According to lab measurements, Fe4As10PbO22 (P-1) has a unit cell of a = 10.41 Å, b = 11.95 Å, c = 9.86 Å.

According to lab measurements, Eu2Si3Ni8 (P42/nmc) has a unit cell of a = 9.98 Å, c = 7.485 Å, 14.34 Å³ per atom.

According to lab measurements, H9C6N2Cl (P21/c, 100 K) has a unit cell of 10.12 Å³ per atom.

According to lab measurements, KCu3P3O8F6 (C2/c, 120 K) has a unit cell of 12.78 Å³ per atom.

In the laboratory, Er2Ge2O7 (P41212) shows a unit cell of a = 6.785 Å.

According to lab measurements, K2NaInAs2 (Ibam) has a unit cell of a = 6.771 Å, b = 15.288 Å, c = 6.783 Å, 29.26 Å³ per atom.

In the laboratory, C12H14N4NiO6 (P-1, 298 K) shows a unit cell of 9.86 Å³ per atom.

In the laboratory, MgB1.84C0.16 (P6/mmm) shows a unit cell of a = 3.059 Å, c = 3.521 Å.

In the laboratory, Rb3ScCl6 (Fm-3m, 293 K) shows a unit cell of a = 10.687 Å, 30.52 Å³ per atom.

According to lab measurements, YH1.9 (Fm-3m, film) has a unit cell of a = 5.206 Å.

In the laboratory, Ca0.75Tb0.25MnO3.036 (Pnma) shows a unit cell of c = 5.303 Å.

According to lab measurements, AgNiO2 (P63/mmc, powder, 300 K) has a unit cell of a = 2.939 Å, c = 12.25 Å.

In the laboratory, SnSe0.975Cl0.025 (Pnma) shows a unit cell of a = 11.558 Å, b = 4.199 Å, c = 4.375 Å.

In the laboratory, ZrN (Fm-3m) shows a unit cell of a = 4.63 Å, 12.41 Å³ per atom.

In the laboratory, Rb3Y2B3O9 (Pna21, 113 K) shows a unit cell of a = 8.681 Å, b = 9.563 Å, c = 12.191 Å, 14.88 Å³ per atom.

In the laboratory, Zr2Al0.45Sn0.55C (P63/mmc) shows a unit cell of a = 3.345 Å, c = 14.577 Å.